LaMg0.6667Ta0.3333O3 has a forbidden gap of 4.6 eV. For LaNi3Cu2, the forbidden gap is zero. La2O2SO4 is an insulator. Its forbidden gap is about 5.3 eV. For LaRu4Sb12, the forbidden gap is zero. LaNb3O9 has a forbidden gap of approximately 3.22 eV. For La5As2S9Cl3, the forbidden gap is about 2.87 eV. LaIr5 is a metal (Eg = 0 eV). AgAs2La is a metallic conductor, and has no forbidden gap. For LaSi2, the forbidden gap is zero. LaN5Si3's forbidden gap is about 4.5 eV.